compound & method & melting point [K] \\
\hline
BaAl2O4 (P6322) & experiment & 2103 \\
BiF3 (Pnma) & experiment & 922 \\
NbF5 (C2/m) & experiment & 353 \\
Ho2O3 (P63/mmc) & experiment & 2677 \\
TbScO3 (Pnma) & experiment & 2368 \\
BaClI (Pnma) & experiment & 1088 \\
C13H28 (Fmmm) & experiment & 267.8 \\
La2O3 (Im-3m, polycrystal) & experiment & 2574 \\
Ho26Ru8In9 (P4/mbm, polycrystal) & experiment & 1327 \\
NaF (Fm-3m) & experiment & 1268 \\
LiCN (Pnma) & experiment & 433 \\
ZnCl2 (Pna21, powder) & experiment & 591 \\
Pr2O3 (Im-3m) & experiment & 2573 \\
AgCrP2S6 (P2/c) & experiment & 1058 \\
LiFePO4 (Pnma) & experiment & 1233 \\
NdSF (P4/nmm) & experiment & 1654 \\
C6H10N4O6S (P-1) & experiment & 359 \\
URe2 (P63/mmc) & experiment & 2473 \\
CaAl2O4 (P21/c) & experiment & 1873 \\
AlPt3 (Pm-3m) & experiment & 1829 \\
Rh (Fm-3m) & experiment & 2229 \\
CeTl (Pm-3m) & experiment & 1483 \\
Y2O3 (P63/mmc) & experiment & 2704 \\
TaC (Fm-3m) & experiment & 4223 \\